LaFS0.25Se0.75
Band gap: 2.28 eV

lanthanum vanadium trioxide (LaVO3)
Band gap: 1.1 eV